Consider AlAs, which has a forbidden gap of about 2.16 eV.

The valence and conduction bands of LaOMnAs are separated by 1.07 eV.

Consider YZnAsO, which has a forbidden gap of about 1.9 eV.

The accepted value for the forbidden gap of SiAs is 1.45 eV.